KSc(SeO₃)₂
Forbidden gap: 5.4 eV

K₂Hg₃Ge₂S₈
Forbidden gap: 2.7 eV

K₂SrTa₂O₇
Forbidden gap: 3.8 eV

potassium calcium niobate
Forbidden gap: 3.5 eV

KBiP₂S₆
Forbidden gap: 2.3 eV

KPbBiSe₃
Forbidden gap: 0.58 eV

KPb₂C₂O₆F
Forbidden gap: 3.9 eV

KInSnS₄
Forbidden gap: 2.3 eV

K₂Cd(SeO₃)₂
Forbidden gap: 4.77 eV

KSnAs
Forbidden gap: 0.65 eV